Ti2InN is metallic, so its band gap is 0 eV.

For In1.6Ga0.4HgSe4, $E_g$ = 1.69 eV.

What is the band gap of CuGa0.95In0.05Se2? It is 1.65 eV.

The conduction band of In2S3 lies about 2.0 eV above its valence band.

The band gap of In4S5 is approximately 0.9 eV.

CsInSe2 is a semiconductor with a band gap of around 2.81 eV.

How wide is the band gap in NaInO2? It's approximately 3.9 eV.

InGaZnO4 is characterized by a band gap of around 3.5 eV.

The conduction band of Ba3Sc0.5In1.5O5Cu2S2 lies 2.09 eV above its valence band.

EuAuIn is a metal, with no band gap.